composition, source, thermal conductivity [W/(m K)]
"GaP (F-43m, 300 K)", experimental, 100